Ag8GeTe6 exhibits a forbidden gap of 0.43 eV.

The forbidden gap is 3.6 eV in CsLaGeS4, against 3.5 eV in Sr2MnGe2O7.

Li0.8Zn0.2Ge1.8Ga0.2N3 has a forbidden gap of around 3.54 eV.